Ag₆PS₅Br is a semiconductor whose band gap is around 1.95 eV. Going from RuS₂ to Eu₂ZnGe₂S₆O, the band gap rises from 1.3 eV to 2.35 eV. EuS has a band gap of about 1.65 eV.